Band gap
- As0.19P0.81: 0.2 eV
- K₃Ta₂AsS₁₁: 2.21 eV
- Nb₃Au: 0 eV
- NaAu(IO₃)₄: 2.6 eV
- BeAu: 0 eV
- V₃Au: 0 eV
- Cs₂Au₂I₆: 1.31 eV
- YGeAu: 0 eV
- Tl₂Au₄S₃: 1.63 eV
- gold: 0 eV